| compound | linear thermal expansion coefficient [10⁻⁶/K], measured |
|---|---|
| SmVO4 (I41/amd, powder, along c, 303 to 1173 K) | 10.29 |
| Ge3(BiO3)4 (I-43d, 288 to 398 K) | 6.3 |
| CsPbBr3 (Pnma, 295 K) | 38 |
| ZnS (F-43m, 300 K) | 6.71 |
| Ca2MgSi2O7 (P-421m, powder, along c, 273 K) | 5.3 |
| Zr2Co0.063Ni0.937 (I4/mcm, along c, 303 to 573 K) | 12 |
| Al2TiO5 (Cmcm, pseudobrookite, (Cmcm setting, along a, 293 to 873 K) | -3.8 |
| PbWO4 (I41/a, along c, 298 to 1173 K) | 29.5 |